Ba8Al2IrO14 is a semiconductor with a band gap of approximately 0.7 eV.

BaGeOS2 is known to have a band gap of approximately 4.43 eV.

BaZnSnS4 is a wide-gap material. Its band gap is about 3.25 eV.

Ba3FeS4Cl (E_g = 1.65 eV) is a semiconductor.

What is the band gap of BaSn3? It has none, as it is a metal.

The band gap of Zr0.75Nb0.25B2 is 0 eV, as it is metallic.